DyBi
Bandgap: 0 eV

Cs3Sb1.7Bi0.3Cl9
Bandgap: 2.85 eV

BiMnVO5
Bandgap: 1.8 eV

Bi2GaNbO7
Bandgap: 2.75 eV